PrNi5 is a metallic conductor, and has no forbidden gap.

Another example is PrSF, with a forbidden gap of 2.6 eV.

PrAg2In has a forbidden gap of 0 eV. It is a metal.

PrLuSe3 has a 1.56 eV forbidden gap.

PrOs4P12 is a metal, with no forbidden gap.

The accepted value for the forbidden gap of PrO2 is around 2.0 eV.

PrCrO3 is a wide-gap material whose forbidden gap is about 3.2 eV.

For PrCu2Si2, the forbidden gap is zero.

The forbidden gap in PrScO3 amounts to around 4.74 eV.

PrVO4's forbidden gap is approximately 3.06 eV.